K2CdSnS4 is a semiconductor whose energy gap is approximately 2.2 eV.

Another example is K2ZnSe2, with an energy gap of 3.4 eV.

The conduction band of KInSn2S6 lies 2.17 eV above its valence band.

E_g(Na0.2K0.8AsSe2) = 2.07 eV.

KHgAs is a narrow-gap material. Its energy gap is 0.14 eV.

K4Hf3Se14 is a semiconductor with an energy gap of around 2.02 eV.